Os (P63/mmc, (0001) face): Surface core-level shift of Os(0001): core-level binding energy of the surface atoms minus that of bulk atoms (negative means less strongly bound at the surface) by measurement -> value -0.41 eV
SrO (Fm-3m): Energy needed to form one Schottky pair (one Sr vacancy plus one O vacancy) in SrO, lower end of the 3.7-4.0 eV range estimated from high-temperature experiments; positive means it costs energy by measurement -> value 3.7 eV
InSe (P-6m2): Acceptor level that dominates transport above 180 K in Pb-doped InSe, as its height above the valence band top (positive is into the gap); the authors think the centres are probably defects or complexes due to Pb precipitated between the layers, not Pb on the In site by measurement -> value 0.48 eV
Si (Cmcm): Smallest direct band gap of silicon in the Cmcm open-framework Si24 structure, before any change of phase (absolute value; diamond-cubic silicon has a direct gap of 3.4 eV and an indirect gap of 1.1 eV) by measurement -> value 1.51 eV
ZnTe (F-43m): Binding energy of an electron on the isoelectronic trap made by an isolated O atom on a Te site in ZnTe (dilute limit), approximate; positive means the level lies below the conduction band minimum by measurement -> value 0.4 eV
GaP (F-43m): Bowing parameter b of the indirect gap of Ga(1-x)Al(x)P against Al fraction x, for x from 0 to 0.8, at low temperature (size of the parabolic departure from a straight line; the abstract prints no unit or sign convention, and eV is the customary unit) by measurement -> value 0.13 eV
SiC (P63mc, 4-layer polytype): lowest indirect exciton gap of the 4H polytype of SiC, with 50% hexagonal stacking by measurement -> value 3.265 eV
Sn (I41/amd): Work function (vacuum level minus Fermi level) of a sputter-cleaned polycrystalline white tin surface, from the photoemission onset, which favours the lowest-work-function facets; uncertainty 0.19 eV by measurement -> value 4.14 eV
GaP (F-43m, 14 K): Bowing parameter b of the indirect gap of Ga(1-x)Al(x)P at 14 K, for x from 0 to 0.8, in Eg = 2.338 + 0.19x - b x(1-x) eV; positive b means the gap lies below the straight line between GaP and AlP by measurement -> value 0.13 eV
SiO2 (Fd-3m): Experimental bulk band gap of SiO2 in the low-quartz structure (P3221); the gap itself, not a shift from Fd-3m cristobalite by measurement -> value 9.65 eV
CdTe (F-43m): Hydrostatic deformation potential of the gap, a = dEg/dlnV (shift of the mean of the light- and heavy-hole gaps per unit volume strain), from uniaxial stress data; tensile strain positive, so negative means the mean gap narrows under tension; Thomas's data as rescaled with a later pressure coefficient; uncertainty 0.6 eV by measurement -> value -3.4 eV
SiC (R3m, 15-layer polytype, 4 K): Photon energy of the V2 zero-phonon luminescence line of the negatively charged silicon vacancy centre in 15R-SiC (an internal transition of the defect; one of several inequivalent Si sites, site not assigned) by measurement -> value 1.399 eV
BeSe (F-43m, film, 80 K): Band-gap bowing parameter C of zinc-blende Be(1-x)Cd(x)Se, defined by Eg = (1-x)Eg(BeSe) + x Eg(CdSe) - x(1-x)C, so a positive C puts the gap below the straight line between BeSe and CdSe. Estimated from the 80 K photoluminescence of a 100 nm layer with Cd fraction x of about 0.54, together with Cd-rich quantum-well data by measurement -> value 4.5 eV
PbS (Fm-3m, polycrystal, 77 K): Depth of the Tl resonant acceptor level below the valence-band top (positive = inside the valence band) in Tl-doped PbS at 77 K, from the saturation of the Hall hole concentration at 5e19 cm-3 by measurement -> value 0.15 eV
ZrSe2 (P-3m1, 295 K): Bowing parameter b of the lowest direct allowed exciton peak (assigned to the Gamma point; not the indirect fundamental gap) in Zr(Se1-xSx)2 at room temperature, over x = 0 to 1, with E = (1-x)E(ZrSe2) + xE(ZrS2) - b x(1-x), so positive b means below the straight line. The peak rises with S from 1.92 eV in ZrSe2 to 2.65 eV in ZrS2 by measurement -> value 0.35 eV
ZnCdS2 (F-43m, nanostructure, 295 K): Photon energy of the strongest room-temperature photoluminescence band, which the authors assign, following earlier literature, to an electron at a sulfur vacancy recombining with a hole at a sulfur interstitial (V_S to I_S), in 4.3 nm cubic Zn0.5Cd0.5S nanocrystals with an optical gap of 2.85 eV (an optical transition energy, not a formation energy) by measurement -> value 2.07 eV
WSeS (P3m1, film, 1 layer, 4 K): Photon energy, at 4 K, of the narrow, power-saturating photoluminescence line from excitons bound to single sulfur vacancies in a Janus WSSe monolayer. It lies below the free neutral exciton, and is assigned to the S vacancy by comparison with DFT levels by measurement -> value 1.72 eV
GaCuSe2 (I-42d): Optical bowing coefficient b of the lowest band gap of CuGa(Se1-xTex)2, defined by Eg(x) = (1-x)Eg(CuGaSe2) + x Eg(CuGaTe2) - b x(1-x); positive b means that replacing Se by Te puts the gap below the linear interpolation (measured by Avon et al. 1983) by measurement -> value 0.22 eV
CdSe (F-43m, film): Band-gap bowing parameter b of zinc-blende CdTe(1-x)Se(x), with Eg = x Eg(CdSe) + (1-x) Eg(CdTe) - b x(1-x); positive b means the alloy gap lies below the straight line between CdSe and CdTe. Fitted to Te-rich films (Se fraction 0 to 0.5), with the CdSe end point taken from the literature by measurement -> value 0.78 eV
YNbO4 (C2/c, powder): Photon energy that excites the main Bi3+-related luminescence in Bi-doped YNbO4, ascribed to an exciton localized around a single (isolated) Bi3+ ion; an absolute transition energy of the dopant centre, not a shift of the host gap by measurement -> value 4.09 eV
YVO4 (I41/amd): Photon energy of the charge-transfer emission band of a Pb2+ dopant in YVO4 (luminescence below the host's gap, after lattice relaxation; not a shift of the gap). The source gives neither the Pb amount nor the site; Pb2+ would be expected to replace Y rather than V by measurement -> value 2.41 eV
InAs (F-43m, random alloy without CuPt ordering, 77 K): bowing of the energy gap with Sb composition, parabolic fit to PL-derived gaps by measurement -> value 0.87 eV
CaS (Fm-3m): Approximate depth of the shallow electron trap attributed to sulfur vacancies in CaS, measured down from the conduction band edge (positive means below the edge) by measurement -> value 0.26 eV
ZnSe (F-43m, film): E0 band gap reached at full replacement of Zn by Mg (x = 1) in zinc-blende Zn1-xMgxSe, about 4.0 eV; extrapolated with bowing from gaps measured for x = 0 to 0.95, not measured on MgSe itself by measurement -> value 4 eV